| Crystal | Band gap (eV) |
|---|---|
| Sr3.00N0.92O0.060Sb1.00 | 1.15 |
| Mg3Sb1.4Bi0.6 | 0.27 |
| Sm4GaSbS9 | 2.23 |
| Y2GdSbO7 | 2.44 |
| TiIrSb | 2.4 |
| Bi1.5Sb0.5Te1.7Se1.3 | 0.24 |